LaTa3O9 and NaYbO2 have band gaps of 3.87 and 4.5 eV, respectively. The valence and conduction bands of Ba3SiO are separated by 0.62 eV. Consider Bi2ZnOB2O6, which has a band gap of 3.03 eV. The accepted value for the band gap of PrZnAsO is 1.9 eV. The band gap of PbBiO2Cl is 2.55 eV. What is the band gap of LaLuO3? It is 5.6 eV. The accepted value for the band gap of LiMn2O4 is approximately 1.2 eV. What is the band gap of Pb2Ge(SeO3)4? It is about 4.1 eV. V3O5 (Eg = 0.62 eV) is a semiconductor.